Calcium gallium sulfide is a wide-gap material with a bandgap of 4.2 eV. The bandgap of gallium(II) selenide is approximately 2.05 eV. The accepted value for the bandgap of GaNb4Se8 is 0.12 eV. LiBa2GaS4 is a wide-gap material with a bandgap of about 3.54 eV.